Values from experiment

CaCO3 (R-3c, from the bulk and shear moduli) | lab-measured | transverse speed of sound 3.4 km/s
Mg3Sb2 (P-3m1) | lab-measured | transverse speed of sound 2 km/s
Eu2ZnSb2 (P63/mmc, ceramic, 97% dense, hexagonal, Zn site half occupied) | lab-measured | transverse speed of sound 1.9 km/s
CrGeTe3 (R-3, polycrystal) | lab-measured | transverse speed of sound 1.8 km/s